The gap in GaAs0.4P0.6 amounts to 2.1 eV.

Consider magnesium silicon arsenide, which has a gap of 1.83 eV.

The gap of In0.93Ga0.07As is 0.48 eV.

For arsenic (As), the gap is around 0.3 eV.

The gap in platinum diarsenide amounts to 0.5 eV.

The valence and conduction bands of As0.19P0.81 are separated by 0.2 eV.